Some typical values of the band gap are 1.4 eV for NaZrCuS3, 1.88 eV for Ba4Hf1.056Zr2.944S12, 0 eV for Ga3Zr5, 0.95 eV for RbCuZrSe3, 0 eV for Zr5Sn3 and 0 eV for ZrNi2Ga.